| Compound | Eg (eV) |
|---|---|
| Pb2V3Se5O18 | 3.14 |
| BaIn2O4 | 2.8 |
| BaLa4Ti4O15 | 3.85 |
| SrTi(PO4)2 | 3.6 |